Forbidden gap
- MoH₂Te₂O₈: 3.39 eV
- Hg₂GeTe₄: 0.4 eV